Mo₂Ti₂AlC₃ is metallic, so its band gap is 0 eV.

For LiAlB₁₄, the band gap is 1.82 eV.

Cobalt aluminide is a metal (Eg = 0 eV).

The conduction band of CuAlGeSe₄ lies 2.25 eV above its valence band.

The band gap in strontium aluminate (SrAl₂O₄) amounts to 6.5 eV.

Au₅Al₂ is a metal, with no band gap.